Values from experiment

- RbCu2H3(SO5)2 (C2/m): unit cell (measured) a = 9.005 Å, b = 6.305 Å, c = 7.802 Å
- NaP2H8C2NO6 (P-1, 298 K): unit cell (measured) 9.62 Å³ per atom
- H3CN2O (C2/c, 295 K): unit cell (measured) 7.56 Å³ per atom
- C7H8N2O3S (P-1, 298 K): unit cell (measured) 9.94 Å³ per atom
- TbRhO3 (Pnma, 294 K): unit cell (measured) a = 5.745 Å, b = 7.625 Å, c = 5.254 Å, 11.51 Å³ per atom
- La0.5Bi0.5FeO3 (Pnma, ceramic, orthorhombic perovskite, Pbnm setting): unit cell (measured) a = 5.564 Å, b = 5.581 Å, c = 7.884 Å
- Mg0.9Cd0.1CO3 (R-3c): unit cell (measured) a = 4.662 Å, c = 15.166 Å
- YbMnSb2 (P4/nmm, tetragonal HfCuSi2 type, 300 K): unit cell (measured) a = 4.322 Å, c = 10.828 Å
- YbMg2Bi2 (P-3m1, 173 K): unit cell (measured) a = 4.726 Å, c = 7.645 Å, 29.57 Å³ per atom
- NaLiY2F8 (Cmcm, 293 K): unit cell (measured) a = 10.383 Å, b = 8.238 Å, c = 6.995 Å, 12.46 Å³ per atom
- InGaSe2 (I4/mcm): unit cell (measured) a = 8.051 Å, c = 6.317 Å
- SmNiAl4Ge2 (R-3m, polycrystal): unit cell (measured) a = 4.106 Å, c = 31.055 Å